Values from experiment

formula	value (lab-measured) [A]
K2SnCl6 (Fm-3m, powder, P21/n setting): Lattice constant b (unique axis) of monoclinic K2SnCl6 in the P21/n setting of P21/c (corresponds to cubic a divided by sqrt 2)	7.01
SnSe (Pnma, film): Cubic lattice constant of SnSe in the rocksalt structure (conventional cell of four formula units), stabilised by epitaxy in place of Pnma	5.99
AlF3 (R-3c, powder, 295 K): Hexagonal lattice constant a when compressed to 49.3 GPa (4.9295 Å at zero pressure)	4.191
KCu4Se3 (P4/mmm): Thickness along c of the Se-alkali-Se slab when all K is replaced by Cs (isostructural CsCu4Se3), up from 3.85 A in KCu4Se3	4.43
CeO2 (Fm-3m, powder, 295 K): Mean Nd–O first-shell distance around Nd on the Ce site in CeO2 with 15 mol% Nd and compensating oxygen vacancies (longer than the mean Ce–O distance of 2.3581 Å in the same sample)	2.467
MgB2 (P6/mmm, powder, 298 K): In-plane lattice constant a at 298 K of Mg0.5Al0.5B2, the naturally ordered MgB2/AlB2 superlattice in which single Mg and Al planes alternate along c (n = 1)	3.0471
MnNi (Pm-3m, powder, 295 K): Nearest-neighbour Ni-In bond length around the In substituent in cubic B2 Ni50Mn35In15 (about 30% of the Mn of NiMn replaced by In) at room temperature; longer than Ni-Mn in the same sample (2.580 A) and than the lattice-average distance (2.615 A)	2.634
LaCrO3 (Pnma, powder): Shorter of the two Cr-(O,N) bond lengths to the equatorial (8-fold) anion site in LaCrO2.72N0.28 at room temperature, averaged over the O and N that share the site at random	1.961
NiSi (Pmmn, polycrystal, 295 K): Lattice constant b (the shortest axis) of Pmmn NiSi under 17.7 GPa of quasi-hydrostatic pressure at room temperature, down from 3.021 A at zero pressure	2.8535
CaO (Fm-3m, powder, 295 K): Cd-O nearest-neighbour bond length around Cd in rocksalt CaO with 10% of the Ca replaced by Cd, at room temperature (shorter than half the lattice constant)	2.386
InN (P63mc, film): Mean Ga-N nearest-neighbour bond length with 60% of the In in InN replaced by Ga (uncertainty 0.03 A; the In-N bond of pure InN is 2.15 A)	1.95
Ba5Nb4O15 (P-3m1, powder): Lattice constant c with a nominal 0.5 mol% Zr substituted for Nb; slightly larger than the 11.7882 A of the undoped sample made the same way	11.791
YVO4 (I41/amd): Lattice constant a of scheelite-type YVO4 (I41/a) formed from the zircon type (I41/amd) near 7.5 GPa and retained on release of pressure	5.04
BaTiO3 (Pm-3m, 300 K): Zr-Ba neighbour distance (±0.006 Å) in cubic BaTi1-xZrxO3 with 30% of the Ti replaced by Zr; it grows with Zr content	3.553
Sn (Fd-3m, film, 295 K): Out-of-plane lattice constant of alpha-Sn under 0.14% compressive biaxial strain in the (001) plane (in-plane constant 6.480 A, coherent on InSb); it expands from the unstrained 6.489 A	6.499
C22H14 (P-1, powder): Lattice constant a (shortest axis) of pentacene at 9.07 GPa hydrostatic pressure, down from 6.256 A at ambient pressure	5.8